Band gap
- La3TaO7: 4.6 eV
- BaZr0.999Bi0.001O3: 4.9 eV
- AgIO3: 3.4 eV
- Ca3V2O8: 3.55 eV
- PrScO3: 4.74 eV
- La2CaB10O19: 8.3 eV